The forbidden gap in LaN5Si3 amounts to 4.5 eV. The valence and conduction bands of Ce4Si3S12 are separated by 2.38 eV.